How wide is the forbidden gap in BaZnSnS4? It's 3.25 eV. BaOs4P12 is metallic, so its forbidden gap is 0 eV. With a forbidden gap of 1.95 eV, BaGa2SnSe6 is a semiconductor. Ba2ThCu2S5 has a 1.86 eV forbidden gap. Ba2Ca(BO2)6 has a forbidden gap of approximately 6.97 eV. For Ba2GdInSe5, the forbidden gap is around 2.24 eV. The valence and conduction bands of BaSi2O2N2 are separated by 6.6 eV. The forbidden gap in Ba3Sn0.87Bi2.13Se8 amounts to around 0.79 eV. BaGa2Sb2 is a narrow-gap material whose forbidden gap is approximately 0.35 eV. The forbidden gap of BaBiBS4 is 2.34 eV.